Bi₇O₅F₁₁ has a 4.05 eV band gap.

For Hg₄BiS₂Cl₅, the band gap is 2.52 eV.

For Ba₂TbBiO₆, E_g = 0.92 eV.

The band gap in Bi₂Fe₄O₉ amounts to 2.1 eV.